Measured properties

- Ti2InC (P63/mmc, powder, 295 K): Pressure derivative of the bulk modulus, K0' = dK/dP, from a Birch-Murnaghan fit (K0 = 148 GPa) to the cell volume under quasi-hydrostatic compression from 0 to 53 GPa at room temperature; positive means stiffening under pressure: value (measured) 4.2 1